Table 7. Band-gap energy of some solids
Material	$E_g$ (eV)
Cs3Bi2Br4.48Cl4.52	2.78
lithium chloride	9.4
Hg₄BiSe₂Cl₅	2.53
calcium dichloride (CaCl₂)	10.5